It takes 3.68 eV to lift an electron across the band gap of samarium orthotantalate. For BT2, the band gap is 3.4 eV. The band gap of strontium hafnium oxide (SrHfO3) is around 6.1 eV. The valence and conduction bands of lithium iridate (Li2IrO3) are separated by approximately 0.34 eV. Eg(BaBiClO2) = 3.71 eV. Eg(lanthanum(III) molybdate (La2Mo3O12)) = 3.6 eV.